The band gap is 4.76 eV for Zn0.4Mg0.6WO4 and 3.44 eV for Zn2TiO4.